Cu₆Ge₆O₂₄H₁₂ is a wide-gap material with a band gap of about 3.76 eV.

GePb₄Se₅ is a narrow-gap material with a band gap of around 0.35 eV.

For niobium germanium carbide (Nb₂GeC), the band gap is zero.

It takes 6.0 eV to lift an electron across the band gap of lithium metagermanate.